Band gap
- Ca4Bi6O13: 2.82 eV
- CaGaSi: 0 eV